C8H16N2O8S2 (P-1, 295 K) was studied experimentally, and its unit cell equals a = 5.275 Å, b = 6.651 Å, c = 10.44 Å. NdScO3 (Pnma) was studied experimentally, and its unit cell equals a = 5.777 Å, b = 8.005 Å, c = 5.577 Å. As measured, Ta0.494Hf0.5Nb0.006C0.96 (Fm-3m) is found to have a unit cell of a = 4.552 Å. Mg(NH3)6Cl2 (Fm-3m, powder, 295 K) was studied experimentally, and its unit cell equals a = 10.196 Å. As measured, C5H6O2N2Br2 (Pnma, 291 K) is found to have a unit cell of a = 7.975 Å, b = 7.92 Å, c = 13.315 Å, 12.37 Å³ per atom. As measured, H7C5SN3O2 (P21/c, 291 K) is found to have a unit cell of 10.54 Å³ per atom. As measured, PuMn2 (Fd-3m) is found to have a unit cell of a = 7.29 Å, 16.14 Å³ per atom. EuRhIn (Pnma) was studied experimentally, and its unit cell equals b = 4.341 Å. As measured, TlAgSe (Pnma) is found to have a unit cell of a = 7.476 Å, b = 4.638 Å, c = 8.69 Å. As measured, MgGaAu2 (P63/mmc, 297 K) is found to have a unit cell of a = 4.402 Å, c = 8.54 Å, 17.91 Å³ per atom. C13H8Br2O (Ccc2, 293 K) was studied experimentally, and its unit cell equals a = 7.397 Å, b = 26.703 Å, c = 6.059 Å, 12.47 Å³ per atom. As measured, MnH7C3NO6 (Pna21, 150 K) is found to have a unit cell of a = 6.857 Å, b = 9.391 Å, c = 10.731 Å, 9.60 Å³ per atom. As measured, SmAl2Pd5 (I4/mmm) is found to have a unit cell of a = 4.136 Å. As measured, C8H15Si (P-1, 178 K) is found to have a unit cell of 9.78 Å³ per atom. Rb2LiVO4 (Cmc21) was studied experimentally, and its unit cell equals a = 5.879 Å, b = 11.701 Å, c = 7.933 Å. As measured, Ho2Sn2O7 (Fd-3m, powder, cubic pyrochlore, 290 K) is found to have a unit cell of a = 10.381 Å. As measured, Rh0.48Ir0.52Te1.63 (P-3m1, 300 K) is found to have a unit cell of a = 3.931 Å, c = 5.403 Å. As measured, NdNbO4 (C2/c) is found to have a unit cell of 13.22 Å³ per atom. C12H12CdI2N6 (P-1, 296 K) was studied experimentally, and its unit cell equals 12.37 Å³ per atom. C18H10Cl2O2S2 (P21/c, 130 K) was studied experimentally, and its unit cell equals a = 4.646 Å, b = 15.943 Å, c = 10.191 Å. As measured, Na2CrFeF7 (C2/c) is found to have a unit cell of 12.85 Å³ per atom. Na3.2Ni0.2V1.8(PO4)2F2O (I4/mmm, powder, tetragonal Na3V2(PO4)2F3-type, 293 K) was studied experimentally, and its unit cell equals a = 6.394 Å, c = 10.633 Å. MgPtSi (Pnma, powder, orthorhombic TiNiSi-type, Pnma setting, 300 K) was studied experimentally, and its unit cell equals a = 6.532 Å, b = 4.101 Å, c = 7.175 Å. As measured, Ni0.8Cu0.2Fe2O4 (Fd-3m) is found to have a unit cell of a = 8.327 Å. MgTe2O5 (Pbcn, 295 K) was studied experimentally, and its unit cell equals a = 7.239 Å, b = 10.658 Å, c = 5.988 Å, 14.44 Å³ per atom. As measured, Sr2TiO3F2 (P4/nmm, powder, 295 K) is found to have a unit cell of a = 3.805 Å, c = 15.566 Å. As measured, Ce2NiGe3 (P6/mmm) is found to have a unit cell of a = 4.164 Å, c = 4.243 Å. As measured, PrCrO3 (Pnma, powder, 10 K) is found to have a unit cell of a = 5.476 Å, b = 7.7 Å, c = 5.444 Å. As measured, Sr2TaInO6 (P21/c, powder, 295 K) is found to have a unit cell of a = 5.734 Å, b = 5.741 Å. As measured, SrCu2(As0.84Sb0.16)2 (I4/mmm, ThCr2Si2-type tetragonal, 300 K) is found to have a unit cell of a = 4.294 Å, c = 10.319 Å. GeRh2 (Pnma) was studied experimentally, and its unit cell equals a = 5.44 Å, b = 4 Å, c = 7.57 Å, 13.73 Å³ per atom. TePH9C3OF4 (P212121, 100 K) was studied experimentally, and its unit cell equals a = 6.5 Å, b = 10.79 Å, c = 12.442 Å, 11.48 Å³ per atom.